| Compound | Energy gap (eV) |
|---|---|
| Ti2Co | 0 |
| dicobalt germanide (Co2Ge) | 0 |
| cobalt triphosphide | 0.43 |
| Pd0.5Co0.5 | 0 |